CsCu₂Br₃
Forbidden gap: 3.89 eV

AgBr0.75I0.25
Forbidden gap: 2.45 eV

RbSn₂Br₅
Forbidden gap: 3.08 eV

magnesium dibromide (MgBr₂)
Forbidden gap: 8.2 eV

caesium bismuth bromide (Cs₃Bi₂Br₉)
Forbidden gap: 2.54 eV

CsPbBr₂Cl
Forbidden gap: 2.57 eV

scandium tribromide (ScBr₃)
Forbidden gap: 3.5 eV

lead bismuth oxybromide (PbBiO₂Br)
Forbidden gap: 2.47 eV

copper(I) bromide
Forbidden gap: 2.99 eV

chromium sulfide bromide (CrSBr)
Forbidden gap: 1.5 eV